Values from experiment

| compound | unit cell, experimental |
|---|---|
| B12P2 (R-3m, powder) | a = 5.99 Å, c = 11.86 Å |
| Tl2Cd2S3O12 (P213, 295 K) | a = 10.42 Å, 14.9 Å³ per atom |